Table 8. Band-gap energy of some solids
Material	$E_g$ (eV)
PuS	0.24
Pu2TeO2	0.65
PuGa3	0
RbNi2Se2	0